Table 3. Band gap of some solids
Material	E_g (eV)
Ga0.25Al0.75As	2.0
AgAsSe2	0.9
uranium diarsenide (UAs2)	0
molybdenum diarsenide	0
Nb3As	0
CsBaAsS4	2.91